CsAu(IO₃)₄
Band gap: 2.6 eV

Cs₃Sb₂I₉
Band gap: 2.04 eV

Cs2SnCl4.25Br1.75
Band gap: 3.77 eV

CsHgYSe₃
Band gap: 2.54 eV

CsPbBrCl₂
Band gap: 2.88 eV

CsMgI₃
Band gap: 4.8 eV